Ce3Te4 (I-43d, polycrystal, 295 K) was studied experimentally, and its resistivity equals 340 μΩ cm.
As measured, BaMoO3 (Pm-3m, 300 K) is found to have a resistivity of 56 μΩ cm.
VN (Fm-3m, film, 300 nm, 300 K) was studied experimentally, and its resistivity equals 33 μΩ cm.
Li (Im-3m, polycrystal, 293 K) was studied experimentally, and its resistivity equals 9.28 μΩ cm.
Fe1.989Ni1.011 (Fm-3m, 295 K) was studied experimentally, and its resistivity equals 80.4 μΩ cm.
CaRuO3 (Pnma, film, orthorhombic perovskite (Pbnm), 295 K) was studied experimentally, and its resistivity equals 230 μΩ cm.
As measured, LaNiO3 (R-3c, rhombohedral perovskite, 300 K) is found to have a resistivity of 125 μΩ cm.
As measured, Mn2GaC (P63/mmc, film, 100 nm, in the basal plane, 295 K) is found to have a resistivity of 200 μΩ cm.